Take the band gap of LaGaS2O to be 3.0 eV. For LaAl2Ge2, the band gap is zero. AgLa3GeS7 ($E_g$ = 2.5 eV) is a semiconductor. The accepted value for the band gap of LaVO3 is 1.1 eV. The band gap of LaTl3 is 0 eV, as it is metallic. With a band gap of about 11.61 eV, Kr is an insulator. For K2Hg3Sn2S8, the band gap is 2.4 eV. Consider K2Sn2S8, which has a band gap of 2.16 eV. Take the band gap of K2Zn3Se4 to be about 3.0 eV. Consider KSnSb, which has a band gap of approximately 0.54 eV.